formula, source, value [muB per atom]
"Mn3Ga (I4/mmm, 5 K): Net moment, averaged per atom, of Mn2.7Ga (0.3 Mn missing per formula unit, read by the authors as vacancies mainly on the 2b site) at 5 K in 5 T, not fully saturated; up from 0.26 in Mn3Ga", measured, 0.29